Measured properties

composition, source, value [at.% Rh]
"Rh (Fm-3m): Critical Rh concentration of the fcc Rh-Ni solid solution, at which the ferromagnetic moment falls to zero: the alloy is ferromagnetic only with less Rh than this (more than 63% of the Rh replaced by Ni)", measured, 37